| Compound | Energy gap (eV) |
|---|---|
| KF | 10.8 |
| KPbBiSe₃ | 0.58 |
| KPb₂C₂O₆F | 3.9 |
| KSnAsS₅ | 2.11 |
| KSbS₂ | 1.67 |
| KZrCuSe₃ | 0.9 |